Measured properties

compound, source, melting point [K]
TeCl4 (C2/c), experimental, 497.1